The bandgap is 0.06 eV for Ag2Te and 0.58 eV for Ag3AuTe2.